The band gap of Re2Sc is 0 eV, as it is metallic.

Another example is ScV0.5P0.5O4, with a band gap of around 3.46 eV.

Co4Sc5Si10 has a band gap of 0 eV. It is a metal.

With a band gap of approximately 3.2 eV, ScV0.6P0.4O4 is a wide-gap material.

ZnSc2Se4 and BaScCuS3 have band gaps of 1.35 and 2.06 eV, respectively.